Bandgap
- triniobium octachloride: 1.12 eV
- Cd4P2Cl3: 2.21 eV